The band gap is 5.95 eV for Gd2SiO5, 4.3 eV for KGd(WO4)2, 2.53 eV for GdSF and 7.08 eV for GdAl3(BO3)4.